Values from experiment

Measurements on YbFeO3 (Pnma, roughly, of the Fe moments, for Fe) yield a Néel temperature of 630 K.
Measurements on Ba2NiMoO6 (Fm-3m, of the Ni moments, by neutron diffraction, on a powder, for Ni) yield a Néel temperature of 64.3 K.
Measurements on Ni3V2O8 (Cmce, into an incommensurate order, by neutron diffraction, on a powder and a single crystal) yield a Néel temperature of 9.1 K.
Measurements on LuCrO4 (I41/amd, by magnetic susceptibility) yield a Néel temperature of 9.1 K.
By experiment, one obtains for GdRu2Si2 (I4/mmm, roughly, of the Gd moments, for Gd) a Néel temperature of 46 K.
Measurements on AlDyO3 (Pnma) yield a Néel temperature of 3.55 K.
By experiment, one obtains for UO2 (Fm-3m) a Néel temperature of 30.8 K.
Measurements on CoNdSi (P4/nmm, give or take 1, of the Nd moments, by susceptibility and neutron diffraction, on a powder, for Nd) yield a Néel temperature of 7 K.
By experiment, one obtains for Cu2FeSnS4 (I-42m, of the Fe moments, by static and dynamic magnetisation, for Fe) a Néel temperature of 6.1 K.
By experiment, one obtains for EuSi6 (Cmcm, by magnetisation measurements) a Néel temperature of 11.2 K.
By experiment, one obtains for BaLa2MnS5 (I4/mcm, by magnetic susceptibility and specific heat, on a polycrystal) a Néel temperature of 58.5 K.
By experiment, one obtains for ErMnO3 (P63cm, roughly, of the Mn moments, by neutron diffraction, on a powder, for Mn) a Néel temperature of 80 K.
Measurements on AlAuCe (Pnma, roughly, by magnetic susceptibility and resistivity) yield a Néel temperature of 3.8 K.
By experiment, one obtains for Lu(Fe2Ge)2 (P42/mnm, with a simultaneous change to an orthorhombic structure, by magnetic susceptibility, on a polycrystal) a Néel temperature of 36 K.
Measurements on LiYbO2 (I41/amd, the onset of partly disordered order, from the heat capacity, on a polycrystal) yield a Néel temperature of 1.13 K.
By experiment, one obtains for V6O13 (Pc, roughly, by magnetic susceptibility, on single crystals) a Néel temperature of 55 K.